Experimental results

As measured, La2LiOsO6 (P21/c, from the magnetic susceptibility, on a polycrystal) is found to have a Curie-Weiss temperature of -154 K.
As measured, KCrS2 (R-3m) is found to have a Curie-Weiss temperature of 112 K.
Ba3NbFe3Si2O14 (P321, from the magnetic susceptibility) was studied experimentally, and its Curie-Weiss temperature equals -173 K.
MgCr2O4 (Fd-3m, from the magnetic susceptibility) was studied experimentally, and its Curie-Weiss temperature equals -346 K.
FeSO4F (C2/c, fitted from 200 to 300 K, from the magnetic susceptibility, on a powder) was studied experimentally, and its Curie-Weiss temperature equals -194 K.
DyInPt (P-62m, from the magnetic susceptibility, on a single crystal) was studied experimentally, and its Curie-Weiss temperature equals 9.1 K.
As measured, PrLuSe3 (Cmcm, fitted between 100 and 300 K, by magnetic susceptibility, on a powder) is found to have a Curie-Weiss temperature of -15.6 K.
As measured, Ca3Co2O6 (R-3c, from the high-temperature magnetic susceptibility) is found to have a Curie-Weiss temperature of 30 K.
As measured, GdZn (Pm-3m, from a Curie–Weiss fit, on a polycrystal) is found to have a Curie-Weiss temperature of 272 K.
EuO (Fm-3m) was studied experimentally, and its Curie-Weiss temperature equals 76 K.
CaRuO3 (Pnma, from a modified Curie–Weiss fit, on a polycrystal) was studied experimentally, and its Curie-Weiss temperature equals -168.5 K.
EuIrAl4Si2 (P4/mmm, in the basal plane, from the magnetic susceptibility, on a single crystal, for Eu) was studied experimentally, and its Curie-Weiss temperature equals 3 K.
CeMg3 (Fm-3m, from the magnetic susceptibility, on a single crystal) was studied experimentally, and its Curie-Weiss temperature equals -12 K.
As measured, MnCl2 (R-3m, by magnetisation measurements) is found to have a Curie-Weiss temperature of -3.3 K.
As measured, GdAlO3 (Pnma) is found to have a Curie-Weiss temperature of -4.8 K.
As measured, Gd2CoGa8 (P4/mmm, along c, from the magnetic susceptibility, on a single crystal, for Gd) is found to have a Curie-Weiss temperature of -67 K.
Ta2FeO6 (P42/mnm, give or take 1, in the basal plane, with the field along [110], from the magnetic susceptibility, on a single crystal) was studied experimentally, and its Curie-Weiss temperature equals -9.3 K.
EuAgAs (P63/mmc, roughly, along c, from the magnetic susceptibility, on a single crystal) was studied experimentally, and its Curie-Weiss temperature equals 8.7 K.
PuAs (Fm-3m) was studied experimentally, and its Curie-Weiss temperature equals 129 K.
Co4B6O13 (I-43m, fitted above 100 K, from the magnetic susceptibility, on a single crystal) was studied experimentally, and its Curie-Weiss temperature equals -190 K.